How wide is the bandgap in SnI2(O3F)2? It's around 4.08 eV. $E_g$(Sr2Ti0.6Mn0.4O4) = 1.8 eV.